The gap is 3.38 eV for Cs4PbI6, 1.99 eV for CsTaGeS5, 3.33 eV for CsBa2GeS4Cl, 3.51 eV for cesium nickel trichloride (CsNiCl3), 2.16 eV for Cs2CdSn3Se8 and 3.5 eV for CsTaWO6.